Bandgap
- BaTiO3: 3.22 eV
- Gd2Ti2S2O5: 1.88 eV
- La4Ti3O12: 3.9 eV
- TiB2: 0 eV
- Sr0.95Ti0.995Cu0.005O3: 3.3 eV
- Ti3N4: 0.93 eV